Laboratory data

compound & method & band gap [eV] \\
\hline
WSe2 (P63/mmc, few layer, 2 layers, 2H bilayer, scanning tunneling spectroscopy, 100 K) & experiment & 1.56 \\
PbS (Fm-3m, nanostructure, 4 nm) & experiment & 0.83 \\